| Compound | Bandgap (eV) |
|---|---|
| KBiSe2 (alloy) | 0.84 |
| NaZrCuSe3 | 1.0 |